Consider Sr2Ni0.2Zn0.8TeO6, which has a gap of 4.05 eV. Take the gap of Rh2O3 (I) to be 1.4 eV.